CoGeTe ($E_g$ = 0.6 eV) is a semiconductor.

Another example is CsGeB3O7, with an energy gap of around 5.76 eV.

Take the energy gap of Ba3Ge2O4Te3 to be around 2.08 eV.

Another example is Cu2GeS3, with an energy gap of approximately 1.59 eV.

Take the energy gap of GeO2 (rutile) to be about 4.68 eV.

BaCdGeSe4 is characterized by an energy gap of around 1.77 eV.